| Material | $E_g$ (eV) |
|---|---|
| LaRh₃Si₂ | 0 |
| LaSi₅ | 0 |
| SrMg₃SiN₄ | 3.9 |
| CuBaSiTe₃ | 1.65 |
| EuCo₂Si₂ | 0 |
| Ir₄Lu₅Si₁₀ | 0 |
| Ca₆SiGeO₂ | 0.84 |
| RhSi₃Th | 0 |
| CaSiN₂ (orthorhombic) | 4.16 |
| Ir₃Si₅ | 1.2 |